Band gap
- MnSb2Se4: 0.31 eV
- K6Sb12O18(SbS3)2: 2.25 eV